Gap
- CuGa0.95In0.05S2: 2.41 eV
- Zn3GaInS6: 3.26 eV
- Al0.8Ga0.2Sb: 1.49 eV
- Y3GaO6: 5.49 eV
- Ga1.2In0.8O3: 3.82 eV
- CdGa2S4: 3.44 eV